What is the band gap of BaZnBi₂? It has none, as it is a metal.

Y₂O₂Bi has a band gap of 0 eV. It is a metal.

Eg(SrBi₂O₆) = 1.93 eV.

For BiI₃, Eg = 1.7 eV.